MnBiO3 (C2/c, powder, 5 K): Saturation moment per formula unit (one Mn) of ferromagnetic BiMnO3 at 5 K in a field of 5 T | measured | value 3.92 muB per formula unit
Mn3Ge (I4/mmm, polycrystal, 2 K): Net ferrimagnetic magnetisation at 2 K in 7 T (not shown to be saturated) of polycrystalline tetragonal Mn3.04Ge0.96, which has 0.04 excess Mn per formula unit in place of Ge; the total value, not a change | measured | value 0.7 muB per formula unit
FeCo2Ge (Fm-3m, film): Total magnetic moment of an Fe-rich, Co-poor Co2FeGe film (Co45Fe31Ge24, by composition about a tenth of the Co replaced by Fe), lower than the 5.54 muB quoted for stoichiometric bulk. Antisites were not measured directly, the temperature is not stated, and the authors suggest the film's weak L21 order as the cause of the drop | measured | value 4.8 muB per formula unit
Cr2CoO4 (Fd-3m, film, 40 nm): Low-temperature net magnetization of a CoCr2O4 film under 3.1% compressive biaxial strain in the (001) plane (strain -3.1%, tensile positive), with the easy axis out of plane; larger than the 0.08 muB per formula unit of unstrained single crystals | measured | value 0.34 muB per formula unit
YCo4B (P6/mmm): Saturation moment of ferromagnetic YCo4B (Co spins parallel), per formula unit of four Co atoms | measured | value 3 muB per formula unit
La2CoMnO6 (P21/c, film): Approximate low-temperature saturation moment per formula unit reported for epitaxial La2CoMnO6 films across the thickness range 3 to 30 nm, about the same as the ordered bulk (no loss on thinning reported) | measured | value 6 muB per formula unit
Mn2GaCo (F-43m, film, 30 nm, 295 K): Room-temperature saturation moment (the value itself, not a change) of a 30 nm Ta-capped (001) film of Ga-rich Mn1.7CoGa1.3 on Cr; thinning from 30 nm to 5 nm leaves it nearly unchanged, with all films on Cr or Ag buffers between 1.1 and 1.4 muB per formula unit | measured | value 1.27 muB per formula unit
CrSb (P63/mmc, film): Ferromagnetic moment per formula unit of CrSb grown in the zinc-blende structure instead of the NiAs type: upper end of the measured range of 3 to 5 muB | measured | value 5 muB per formula unit
FeCo2Si (Fm-3m, polycrystal): Magnetic moment per formula unit at which bulk Co2FeAl1-xSix levels off on the Si-rich side (approximate; the total moment, not a change), instead of rising along the Slater-Pauling line to 6 muB at Co2FeSi | measured | value 5.75 muB per formula unit
MnCoGe (P63/mmc, polycrystal, 10 K): Saturation moment per formula unit at 10 K of hexagonal Mn1-xFexCoGe (Fe in place of Mn), which stays nearly constant at about this value from x = 0.2 to 0.4 | measured | value 2.8 muB per formula unit
MnCo2Si (Fm-3m, film, 20 nm): Effective magnetic moment per formula unit from ferromagnetic resonance (temperature not stated) of a 20 nm epitaxial film with 25% of the Si replaced by Al, lower than the 5.08 muB of the Al-free Co2MnSi film of the same series | measured | value 4.85 muB per formula unit
Co4N (Pm-3m, film, 2 K): Remanent (zero-field, not saturation) net moment at 2 K of Co3ZnN, which is Co4N with Zn on all the 12-fold corner sites (one Co in four replaced); the order is canted antiferromagnetic or ferrimagnetic | measured | value 0.108 muB per formula unit
MnSi (P213, polycrystal): Approximate saturation magnetization per formula unit on the plateau that it shows against composition in B20 MnSi(1-x)Ge(x), with 40 to 60% of the Si replaced by Ge | measured | value 1 muB per formula unit
BaO2 (I4/mmm, powder, 5 K): Magnetization per formula unit at 5 K in a field of 5 T, with 26.9% of Ba replaced by K (not saturated: nearly linear in field, no long-range order) | measured | value 0.059 muB per formula unit
MnPt3 (Pm-3m, film, 100 nm, 20 K): Net saturation moment per MnPt3 formula unit in the ferromagnetically ordered state (Mn spins parallel), at 20 K | measured | value 3.92 muB per formula unit
BaFeO3 (Pm-3m, film): Saturation moment per formula unit of an epitaxial cubic BaFeO3 film in its ferromagnetic state (Fe spins parallel, Curie temperature 115 K) | measured | value 3.2 muB per formula unit